Table 1. Energy gap of some solids
Material	Eg (eV)
BT2	3.4
lanthanum titanium trioxide (LaTiO3)	0.2